| Crystal | Eg (eV) |
|---|---|
| GeFe₂O₄ | 2.3 |
| MnGe | 0 |
| GeS0.15Se0.85 | 1.21 |
| CaGe₃ | 0 |